Magnesium germanide (Mg2Ge) has a 0.54 eV band gap.

Another example is Na4MgGe2Se6, with a band gap of about 2.53 eV.

MgZn2 is a metal, with no band gap.

What is the band gap of magnesium bromide? It is 8.2 eV.

The valence and conduction bands of Ba2Mg(BO2)6 are separated by 6.97 eV.

It takes approximately 3.9 eV to lift an electron across the band gap of LiMgP0.83V0.17O4.

What is the band gap of MgBi2O6? It is approximately 1.8 eV.

CeMg2 is a metal (Eg = 0 eV).

Magnesium selenide (MgSe) is characterized by a band gap of 4.05 eV.

NbMg2 has a band gap of 0 eV. It is a metal.